| compound | value [K], experimental |
|---|---|
| Mn3InC (Pm-3m, powder): Curie temperature of Mn3InC (approximate): ferromagnetic order sets in on cooling, in a study that also reported a further transition to an antiferromagnetic state at about 140 K | 350 |
| CrTe (P63/mmc, nanostructure, 69 nm): Ferromagnetic Curie temperature of a single (0001) CrTe crystal 69 nm thick, from the anomalous Hall effect; a 20 micrometre bulk crystal gave 330 K | 370 |
| UTeP (I4/mmm): Ferromagnetic Curie temperature with all P replaced by As (isostructural end member UAsTe), down from 85 K in unsubstituted UPTe | 66 |
| Cr2CuSe4 (Fd-3m, nanostructure): Curie temperature (ferromagnetic order) of CuCr2Se4 nanoparticles with 20% of the Cu replaced by Fe, down from 385 K for undoped particles made the same way | 374 |
| Ti2CuS4 (Fd-3m): Ferromagnetic Curie temperature of spinel CuCr1.7Ti0.3S4 (85% of the Ti in CuTi2S4 replaced by Cr) | 285 |
| V2O3 (R-3c): Néel temperature of incommensurate spin-density-wave antiferromagnetic order in metallic corundum V2-yO3 with V vacancies, y = 0.037 (the vacancies suppress the insulating phase) | 8.4 |
| MoTe2 (P21/m): Temperature of the structural transition from monoclinic 1T' to polar orthorhombic Td stacking in MoTe2-xSex with x = 0.03 (1.5% of Te replaced by Se); mean of the resistivity kinks on cooling (257 K) and heating (292 K), against 252 K undoped | 275 |
| Nb3Sn (Pm-3n): Superconducting transition temperature of Nb3Sn with 15% of the Sn replaced by Pb (Nb3Sn0.85Pb0.15); the maximum of the series from 0 to 30% Pb, up from 18.0 K without Pb | 18.16 |
| Ca2CoTeO6 (P21/c, powder): Approximate temperature at which Ca2CoTeO6 with half of its Ca replaced by Sr (SrCaCoTeO6) changes on heating from the room-temperature monoclinic P21/n structure (tilts a-a-c+) to monoclinic I2/m (a-a-c0); an absolute transition temperature, not a shift | 500 |
| NbSe2 (P-6m2, film, 1 layer): Superconducting transition temperature (resistive midpoint; onset at 1.9 K, zero resistance at 0.46 K) of monolayer NbSe2 on bilayer graphene, lowered from 7.2 K in the bulk 2H crystal | 0.65 |
| U3Si (Pm-3m): Temperature at which tetragonal U3Si (I4/mcm) transforms on heating to the cubic Cu3Au-type form (Pm-3m); the tetragonal form is the stable one below it | 1038 |
| NaFeAs (P4/nmm): Approximate temperature of the tetragonal-to-orthorhombic structural transition, with 1.4% of the Fe in NaFeAs replaced by Co (Co lowers it) | 33 |
| Fe5Si3 (P63/mcm, polycrystal): Ferromagnetic Curie temperature of Fe5Si3 with 50% of its Fe replaced by Mn, a borderline alloy that also shows a Neel point at 30 K (Curie temperature 367 K without Mn) | 78 |
| LaCrO3 (Pm-3m, powder): Temperature at which rhombohedral (R-3c) LaCrO3 turns into the cubic (Pm-3m) perovskite on heating, by high-temperature X-ray diffraction (dilatometry agrees, 1923 ± 20 K); R-3c is the stable form below it. Other reports put the transition near 1300 K | 1923 |
| MnNi3 (Pm-3m): Curie temperature (ferrimagnetic-like order from Mn antisites) of heavily disordered MnNi3 with 20% of the Mn replaced by Al | 205 |
| GaSb (F-43m, film, 10 nm): Ferromagnetic Curie temperature of GaSb with a nominal 3% of the Ga replaced by Mn (as-grown 10 nm film, some Mn probably interstitial) | 22 |